The accepted value for the band gap of BaPS3 is approximately 4.3 eV.

CsLaGeS4 exhibits a band gap of 3.6 eV.

How wide is the band gap in Ba3Zr2S7? It's about 1.28 eV.

NiCo2S4 is a metallic conductor, and has no band gap.